Energy gap
- TbMn₂O₅: 1.4 eV
- Te₂P₂O₉: 4.3 eV
- Pb₂V₂Se₂O₁₁: 2.39 eV
- TaAgSe₂O₇: 3.55 eV
- InOOH: 3.7 eV
- ferrous orthotitanate: 2.12 eV